Table 9. Band-gap energy of some solids
Material	E_g (eV)
AlF3	11.0
PbSnF4	3.5
Sr2ScO3F	5.38
KCdCO3F	5.11
C28H20F4N6	0.81
Sr2F2Bi0.667S2	1.85
K3WO3F3	4.3
ZnF2	7.0
Sr3Ti2O5F4	3.51
Ba2SnS3F2	3.21